- LaFeO3 (Pnma, powder, for Fe, 110 K): ordered moment (lab-measured) 4.4 μB
- CsMnI3 (P63/mmc, at a low temperature, by neutron scattering, for Mn): ordered moment (lab-measured) 3.7 μB
- CuO4Se (Pnma, give or take 0.1, at 7.2 K, by neutron diffraction, on a powder, for Cu): ordered moment (lab-measured) 0.9 μB
- Sm2CuO4 (I4/mmm, layered cuprate, for Sm): ordered moment (lab-measured) 0.37 μB
- Sr2NiMoO6 (I4/m, powder, for Ni, 2 K): ordered moment (lab-measured) 1.92 μB
- MnAlCu2 (Fm-3m, for Mn, 77 K): ordered moment (lab-measured) 3.7 μB
- CsCo2Se2 (I4/mmm, for Co, 10 K): ordered moment (lab-measured) 0.772 μB
- InCrO3 (Pnma, at 1.5 K, by neutron diffraction, on a polycrystal, for Cr): ordered moment (lab-measured) 2.5 μB
- LuSc(FeO3)2 (P63cm, for Fe, 5 K): ordered moment (lab-measured) 3.5 μB
- Sr3SbFe3Si2O14 (P321, powder, for Fe, 1.8 K): ordered moment (lab-measured) 4.31 μB
- BaCoS2 (P4/nmm, roughly, by neutron diffraction, on a powder, for Co): ordered moment (lab-measured) 3 μB
- TbGe2Ru2 (I4/mmm, in a square-wave modulation, at 4 K, by neutron diffraction, for Tb): ordered moment (lab-measured) 9.06 μB
- Co2Ti0.8V0.2Sn (Fm-3m, for Co): ordered moment (lab-measured) 0.98 μB
- CaNi3P4O14 (P21/c, powder, monoclinic trimer chain, for Ni, 1.5 K): ordered moment (lab-measured) 1.96 μB
- RbAg2Fe(VO4)2 (P-3, powder, for Fe, 1.5 K): ordered moment (lab-measured) 3.3 μB
- CoFeMnSi (F-43m, polycrystal, for Fe, 295 K): ordered moment (lab-measured) 0.72 μB
- LuCrO3 (Pnma, powder, orthorhombic perovskite (GdFeO3 type), for Cr, 1.5 K): ordered moment (lab-measured) 2.76 μB
- UAu2Si2 (I4/mmm, give or take 0.1, in an up-up-down pattern of equal moments, at 2 K, by neutron diffraction and magnetisation, on a single crystal, for U): ordered moment (lab-measured) 0.9 μB
- Gd3Co0.25Ni1.75 (C2/m, for Gd, 5 K): ordered moment (lab-measured) 7 μB
- InCrO3 (Pnma, powder, for Cr, 1.5 K): ordered moment (lab-measured) 2.5 μB
- Nd2PdSi3 (P6/mmm, AlB2-type hexagonal, Pd/Si disordered, for Nd, 1.7 K): ordered moment (lab-measured) 1.97 μB
- AmFe2 (Fd-3m, polycrystal, for Fe): ordered moment (lab-measured) 1.7 μB
- RbUO3 (Pm-3m, powder, for U): ordered moment (lab-measured) 0.2 μB
- NdFe3(BO3)4 (R32, at 5 K, by neutron diffraction, on a single crystal, for Fe): ordered moment (lab-measured) 4.22 μB